Consider K₂SrTa₂O₇, which has a bandgap of around 3.8 eV.

The bandgap in Sr₃Ti₂O₅F₄ amounts to about 3.51 eV.